Table 3. Band gap of some solids
Material	E_g (eV)
CaCuO₂	1.5
Cu0.68Ag0.3InTe2	0.9